Band gap
- HoMo6Se8: 0 eV
- Zn2Mo3O8: 1.9 eV
- Mo6S6Br2: 0 eV
- NbMo6S8: 0 eV
- Ag2Mo3Te3O16: 2.85 eV
- MoB: 0 eV
- Gd2MoO6: 3.28 eV
- CaMo6S8: 0 eV
- InMo3Se3: 0 eV
- SnMo6Se8: 0 eV